Sr4V2(Se2O7)3
Band gap: 2.66 eV

yttrium indate
Band gap: 3.8 eV